According to lab measurements, YbMn2Ge2 (I4/mmm, at 10 K, by neutron diffraction, on a powder, for Mn) has an ordered moment of 3.03 μB.
In the laboratory, CeRu2Al10 (Cmcm, orthorhombic YbFe2Al10-type, for Ce) shows an ordered moment of 0.34 μB.
According to lab measurements, MnSi (P213, roughly, in the limit of 0 K, for Mn) has an ordered moment of 0.4 μB.
In the laboratory, U2Rh2Sn (P4/mbm, for U) shows an ordered moment of 0.53 μB.
According to lab measurements, InCrO3 (Pnma, powder, for Cr, 1.5 K) has an ordered moment of 2.5 μB.
According to lab measurements, CaFeAsF (Cmme, powder, orthorhombic antiferromagnetic, for Fe) has an ordered moment of 0.49 μB.
In the laboratory, Tb3Co11B4 (P6/mmm, for Co) shows an ordered moment of 1.3 μB.
According to lab measurements, TbP (Fm-3m, for Tb, 1.5 K) has an ordered moment of 6.68 μB.